Eu2CuO4 is a semiconductor. Its forbidden gap is 1.7 eV.

LiEuAsS3 and Ba1.9Eu0.1MgSi2O7 have forbidden gaps of 2.0 and 6.89 eV, respectively.

Cu2EuGeS4 has a wider forbidden gap (2.32 eV) than EuAgSeF (2.11 eV).

With a forbidden gap of approximately 1.12 eV, EuO is a semiconductor.

Take the forbidden gap of EuH2 to be about 1.85 eV.

For EuSe, E_g = 1.8 eV.

Eu3S4 is a semiconductor. Its forbidden gap is around 1.7 eV.

Be13Eu has a forbidden gap of 0 eV. It is a metal.